GdFSO4 (Pnma) | measured | unit cell a = 8.436 Å, b = 7.018 Å, c = 6.434 Å
K2Pd3Se4 (Fddd, powder) | measured | unit cell a = 10.954 Å
CoP2H24C4N4Cl4O6 (P21/c, 293 K) | measured | unit cell 9.39 Å³ per atom
Fe2NiO4 (Fd-3m) | measured | unit cell a = 8.339 Å
Hg2Ru2O7 (Fd-3m, powder, cubic pyrochlore, 300 K) | measured | unit cell a = 10.199 Å
MgSiO3 (P21/c) | measured | unit cell 10.46 Å³ per atom
Fe5NiC17O16 (P-1, 296 K) | measured | unit cell 15.32 Å³ per atom
Na3Cr2P3S12 (P21/c) | measured | unit cell 23.59 Å³ per atom
Rb3Mo15Se17 (P63/m) | measured | unit cell a = 9.484 Å, c = 21.006 Å, 23.38 Å³ per atom
KHg (P-1) | measured | unit cell 36.73 Å³ per atom
CaH12CO9 (C2/c) | measured | unit cell 8.20 Å³ per atom
CaLaTiFeO6 (Pnma) | measured | unit cell a = 5.501 Å, b = 7.756 Å, c = 5.478 Å
Sc3RuC4 (C2/m, 293 K) | measured | unit cell 11.50 Å³ per atom
C8H12N8O5 (P-1, 200 K) | measured | unit cell a = 8.169 Å, b = 8.347 Å, c = 9.786 Å
LiTaO3 (R3c, powder, ferroelectric rhombohedral R3c, hexagonal setting, 300 K) | measured | unit cell a = 5.154 Å, c = 13.776 Å
C6H7ON3 (P21/c, 173 K) | measured | unit cell 9.69 Å³ per atom
TiH8C4NO10 (P6422, 298 K) | measured | unit cell a = 8.939 Å, c = 10.893 Å, 10.47 Å³ per atom
NiBr2 (R-3m) | measured | unit cell a = 3.715 Å, c = 18.3 Å, 24.30 Å³ per atom
Zr0.25Ti0.75Cr2 (P63/mmc) | measured | unit cell a = 4.971 Å, c = 8.051 Å
CsPb2Br5 (I4/mcm, powder) | measured | unit cell a = 8.476 Å, c = 15.197 Å
DySF (P4/nmm) | measured | unit cell a = 3.785 Å
Rb2.81Ag1.19Mo2O8 (P-3m1, 295 K) | measured | unit cell a = 6.154 Å, c = 7.927 Å
WSe2 (P63/mmc, powder) | measured | unit cell a = 3.286 Å
CeWClO4 (Pc, 298 K) | measured | unit cell 15.78 Å³ per atom